Reported measurements

According to lab measurements, Er (P63/mmc, above the Fermi level, by inverse photoemission) has an empty 4f level of 2.1 eV.